Going from potassium nickel trifluoride (KNiF₃) to potassium silicofluoride, the energy gap rises from 6.2 eV to 9.6 eV.

CsBe₂BO₃F₂ is an insulator with an energy gap of approximately 8.23 eV.

Ba₅(BO₃)₃F is known to have an energy gap of around 5.3 eV.